The forbidden gap is 2.1 eV for Fe(IO3)3, 3.9 eV for Sr2Nb2O7, 1.82 eV for Bi4O7 and 1.9 eV for SmZnAsO.